Experimental results

SiC (F-43m, 4-layer polytype, in the basal plane, 300 K): Thermal conductivity in the basal plane at 300 K of SiC in the hexagonal 4H polytype (P63mc) instead of zinc blende; the 4H crystal's own value, not a difference from the cubic one by measurement -> value 415 W/(m K)